Table 7. Bandgap of some solids
Material	Eg (eV)
Tl2HgGeSe4	1.28
Tl2GeTe5	0.17
K2Ag2GeSe4	2.0
Ag0.5Ga0.5Ge0.5Se2	1.86
SrAlGe	0
Cu2.09Zn1.06Ge0.95Se4	1.31
BeGeN2	4.9
dicobalt germanide	0
lanthanum digermanide (LaGe2)	0
Cs2ZnGe3Te8	1.07